Band gap
- ZnP2 (P41212): 2.21 eV
- Zn3As2: 0.93 eV
- Li2ZnGeSe4: 2.5 eV
- ZnMoO4: 3.22 eV
- Li2ZnSnS4: 2.87 eV
- ZnGeGaN3: 3.03 eV